Band gap
- Be22W: 0 eV
- W2Zr: 0 eV
- Ba0.75Sr1.25ZnWO6: 3.58 eV
- Na2W4O13: 3.1 eV
- Li2WO4: 4.1 eV
- K3WO3F3: 4.3 eV
- Ba2NiWO6: 3.2 eV
- NaLa(WO4)2: 4.07 eV
- CsTaWO6: 3.5 eV
- CuBi(WO4)2: 1.8 eV